BiRhO₃ has a bandgap of 1.3 eV. K₃GeS₃(OH)(H₂O)'s bandgap is about 3.7 eV.